For stannic oxide, Eg = 3.6 eV. Ca₂NiOsO₆ is a narrow-gap material whose gap is about 0.33 eV.